Mg0.457Mn0.543SiN2 has a 3.6 eV band gap. CaMg1.42Zn0.58N2 exhibits a band gap of approximately 2.8 eV. Zn₂PN₃ exhibits a band gap of 3.7 eV. Take the band gap of CaSiN₂ (orthorhombic) to be 4.16 eV. The accepted value for the band gap of Hg(CNO)₂ is 4.4 eV. With a band gap of 1.36 eV, (NH₄)₂PtI₆ is a semiconductor. Nb₄N₃ is metallic, so its band gap is 0 eV. Consider NiC₂(SN)₂, which has a band gap of about 2.5 eV. For C₄H₁₉Cs₁₉Hg₇N₄Se₁₉, the band gap is 2.1 eV. Ca₂InN is a metal (Eg = 0 eV).